Reported measurements

Bi2Te3 (R-3m, surface, (0001) face, 300 K) was studied experimentally, and its work function equals 5.1 eV. LaB6 (Pm-3m, (321) face, 300 K) was studied experimentally, and its work function equals 3.02 eV. Mg (P63/mmc, surface, (0001) face, hcp) was studied experimentally, and its work function equals 3.84 eV. As measured, Si (Fd-3m, surface, (001) face, diamond, 300 K) is found to have a work function of 5.01 eV. As measured, Mo (Im-3m, film) is found to have a work function of 4.7 eV. Be (P63/mmc) was studied experimentally, and its work function equals 4.98 eV. As measured, C (P63/mmc, few layer, 2 layers, bilayer graphene on H-terminated SiC) is found to have a work function of 4.92 eV. CsPbCl3 (Pm-3m, film) was studied experimentally, and its work function equals 4.3 eV. As measured, SnS (Pnma, film, (100) face, layered SnS) is found to have a work function of 4.41 eV. Th (Fm-3m, film) was studied experimentally, and its work function equals 3.455 eV. As measured, LaB6 (Pm-3m, (346) face, 300 K) is found to have a work function of 2.9 eV. Ir (Fm-3m, (110) face) was studied experimentally, and its work function equals 5.42 eV. SrRuO3 (Pnma, film) was studied experimentally, and its work function equals 5.2 eV. As measured, Na (Im-3m, film, 32.6 nm, 80 K) is found to have a work function of 2.4 eV. MoS2 (P63/mmc, few layer, 3 layers, trilayer on graphite) was studied experimentally, and its work function equals 4.613 eV. C (P63/mmc, monolayer, graphene monolayer) was studied experimentally, and its work function equals 4.41 eV.